CsZn0.25W1.75O6 has a 3.5 eV gap. The gap of CsMoO₃(IO₃) is 3.1 eV. CsGeI₃ ($E_g$ = 1.6 eV) is a semiconductor. The accepted value for the gap of CsZnYSe₃ is approximately 2.41 eV. $E_g$(Cs₂BiAgBr₆) = 2.19 eV. CsCu₂Br₃ has a gap of approximately 3.89 eV.